For YCo9Si4, the bandgap is zero. MgPtSi is a metal (E_g = 0 eV). MgSiO3 is an insulator. Its bandgap is approximately 8.8 eV. It takes 0.6 eV to lift an electron across the bandgap of Mn4Si7. Pr5Si3 is a metal, with no bandgap. What is the bandgap of LaCu2Si2? It has none, as it is a metal. Ce2SiS5 has a bandgap of about 2.34 eV. Another example is Al2(FeSi)3, with a bandgap of 0.18 eV. LaNi9Si4 is a metal (E_g = 0 eV). Another example is Ba0.35Sr0.65Si2, with a bandgap of about 1.15 eV.